E_g(Nb3Cl8) = 1.12 eV. What is the band gap of Nb2Ru3? It has none, as it is a metal. The valence and conduction bands of NiNb2O6 are separated by around 2.2 eV. SrNbO2N (E_g = 1.8 eV) is a semiconductor.